gold monoselenide (AuSe)
Gap: 0.6 eV

Eu3Ag2Ge2Se8
Gap: 2.0 eV